Band gap
- Pb₁₉As₂₆S₅₈: 1.59 eV
- Ba₂Ti₂Fe₂As₄O: 0 eV
- CeNiAsO: 0 eV
- CaAs₃: 0.17 eV